Experimental results

Ni0.239Pt0.761 (Fm-3m) was studied experimentally, and its unit cell equals a = 3.84 Å.
As measured, Rb2Cr2O7 (C2/c) is found to have a unit cell of a = 13.33 Å, b = 7.55 Å, c = 7.73 Å.
As measured, ZrW2 (Fd-3m) is found to have a unit cell of a = 7.61 Å, 18.36 Å³ per atom.
As measured, BaPb (Cmcm) is found to have a unit cell of a = 5.29 Å, b = 12.6 Å, c = 4.78 Å.
LaMg3 (Fm-3m, cubic BiF3-type) was studied experimentally, and its unit cell equals a = 7.468 Å.
As measured, Pb2S(O2F)2 (C2/c) is found to have a unit cell of b = 4.442 Å.
Pu2O3 (P-3m1) was studied experimentally, and its unit cell equals a = 3.84 Å, c = 5.957 Å, 15.21 Å³ per atom.
As measured, HfS2 (P-3m1, 1T layered) is found to have a unit cell of a = 3.63 Å, c = 5.86 Å.